Band gap
- AuGa: 0 eV
- GaN: 3.4 eV
- CdGaInS₄: 2.58 eV
- La3Ga5.5Nb0.5O14: 3.95 eV
- In0.8Ga1.2HgSe4: 1.89 eV
- GaTe0.6Se0.4: 1.78 eV